BaTaO2N
Energy gap: 1.8 eV

SrSi6N8
Energy gap: 3.6 eV

CeN
Energy gap: 0 eV

SrNbO2N
Energy gap: 1.8 eV

Ca5Bi2(NH)2
Energy gap: 0.94 eV

BC2N
Energy gap: 2.0 eV

Na2FeH4C5(N2O)3
Energy gap: 2.45 eV

ThNCl
Energy gap: 3.79 eV

AgCNO
Energy gap: 4.0 eV

LiGe2N3
Energy gap: 4.16 eV